E_g(Ca2ZnN2) = 1.6 eV. E_g(CsZnHoTe3) = 2.12 eV. The valence and conduction bands of Ba2La2Zn(WO6)2 are separated by about 3.75 eV. Consider Na2ZnSnS4, which has a band gap of approximately 3.1 eV. Take the band gap of Li0.2Zn0.8Ge1.2Ga0.8N3 to be 3.16 eV. Zn0.5Mg0.5Ga2O4 is a wide-gap material whose band gap is 4.75 eV. The conduction band of Cu1.95Zn1.1Sn0.96Se4 lies 1.01 eV above its valence band. The band gap of ZrZn2 is 0 eV, as it is metallic. Bi2ZnOB2O6 exhibits a band gap of 3.03 eV. LaZn11 is a metallic conductor, and has no band gap.